BaO (Fm-3m, with the zero-point motion left in, extrapolated to 0 K, from enthalpies of formation and atomisation) by measurement -> cohesive energy 5.04 eV per atom
Pd (Fm-3m, with the zero-point energy taken out) by measurement -> cohesive energy 3.93 eV per atom
SiC (F-43m, with the zero-point energy taken out) by measurement -> cohesive energy 6.48 eV per atom
V (Im-3m, with the zero-point energy taken out) by measurement -> cohesive energy 5.34 eV per atom